Another example is calcium plumbate (Ca2PbO4), with a band gap of around 2.94 eV.

The conduction band of GePb4Se5 lies around 0.35 eV above its valence band.

The valence and conduction bands of Pb3Nb2O8 are separated by around 2.72 eV.

Thorium monophosphide (ThP) is a metallic conductor, and has no band gap.